Experimental results

## Mn(BiTe2)2 (R-3m, film, 1 layer, 12 K): Lower bound on the indirect band gap of a one-septuple-layer MnBi2Te4 film: depth of the valence band maximum below the Fermi level, with no conduction band seen (uncertainty 100 meV)
Lab-measured results
value: 780 meV

## InP (F-43m): Binding energy of the Cd acceptor in InP: its level lies this far above the valence-band maximum (optical activation energy, dilute doping)
Lab-measured results
value: 58 meV

## LiCrO2 (R-3m): Heisenberg exchange constant J1 between nearest-neighbour Cr spins (S = 3/2) within a triangular plane, positive meaning antiferromagnetic, from a coupled magnon-phonon fit to the dispersion measured in the 120-degree ordered state at 7 K and below
Lab-measured results
value: 6 meV

## SiC (P63mc, 4-layer polytype): Donor activation energy (depth below the conduction band edge) in sulfur-implanted n-type 4H-SiC; the shallower of two levels in a fit that assumes one each for the hexagonal and cubic sites
Lab-measured results
value: 275 meV

## ZnTe (F-43m, film, 19 K): Heavy-hole minus light-hole 1s exciton energy in ZnTe under about +0.071% tensile biaxial strain in the (001) plane (strain estimated from the thermal expansion mismatch); the light-hole transition is the lower
Lab-measured results
value: 5.6 meV

## Cu2O (Pn-3m, film): Depth of the donor level below the conduction band in n-type In-doped Cu2O films (positive = below the band edge), from thermally activated conduction; lowest value of the reported range 620.2-713.8 meV; In content not given in the abstract
Lab-measured results
value: 620.2 meV

## SiC (F-43m, 3-layer polytype, 4.2 K): Binding energy of the isolated substitutional nitrogen donor in 3C-SiC (dilute limit): depth of its 1s(A) ground state below the conduction band minimum, positive meaning inside the gap
Lab-measured results
value: 54.2 meV

## YbMnSb2 (P4/nmm, 5.5 K): Interlayer Mn-Mn exchange along c times spin, S*Jc, fitted to spin waves of the C-type antiferromagnet (H = sum of J Si.Sj, each pair once; negative is ferromagnetic)
Lab-measured results
value: -0.597 meV

## C (P63/mmc, film, 1 layer): Energy of the main in-plane resonant (pseudo-localized) vibration introduced by a single three-coordinated substitutional Si atom in monolayer graphene; the peak is absent in the undoped lattice
Lab-measured results
value: 55 meV

## WS2 (P63/mmc, film, 1 layer): Depth of the filled resonance of a single neutral S vacancy in monolayer WS2 below the valence band maximum (positive = below the VBM, so inside the valence band and not in the gap; ±10 meV)
Lab-measured results
value: 300 meV

## GaAs (F-43m, film, 0 K): Band gap of AlxGa1-xAs at the direct-to-indirect (Gamma-X) crossover, Al fraction x = 0.385, in the 0 K limit, deduced from gaps measured at low temperature (the gap itself, not a shift; uncertainty 4 meV)
Lab-measured results
value: 2076 meV

## MgO (Fm-3m, film): Free-exciton binding energy at the direct gap of rocksalt MgO with 32% of the Mg replaced by Zn. It falls nearly linearly with Zn content from 85 meV in pure MgO; room temperature
Lab-measured results
value: 60 meV